Experimental results

Q: What magnetic order has been measured for Ba2FeBiS5 (Pnma, powder, orthorhombic Pnma, 2 K)?
A: antiferromagnetic.